For La4Ge3S6O6, $E_g$ = 3.67 eV. It takes about 2.62 eV to lift an electron across the band gap of Zn2In2S5.